Values from experiment

| formula | unit cell, measured |
|---|---|
| Al6C3N2 (R-3m) | a = 3.248 Å, c = 40.03 Å, 11.08 Å³ per atom |
| Er4P6O21 (I213, 150 K) | a = 13.429 Å, 19.53 Å³ per atom |
| NaCuPO4 (P21/c, 297 K) | 10.92 Å³ per atom |
| YPd3S4 (Pm-3n, powder, cubic NaPt3O4 type, 300 K) | a = 6.642 Å |